- V2Ni(PO5)2 (P21/c): unit cell (experimental) a = 7.27 Å, b = 7.24 Å, c = 7.45 Å